| Crystal | E_g (eV) |
|---|---|
| lithium bromide (LiBr) | 7.6 |
| tin(II) bromide | 3.4 |
| Cs₂Sn₂IBr₅ | 1.71 |
| BiOBr0.125I0.875 | 1.75 |
| Hg₃AsSe₄Br | 2.1 |
| antimony sulfide bromide | 2.22 |
| RbPb₂Cl₂Br₃ | 3.62 |
| titanium oxybromide (TiOBr) | 1.65 |
| CuAlBrCl₃ | 4.39 |
| BiOBr0.375I0.625 | 1.76 |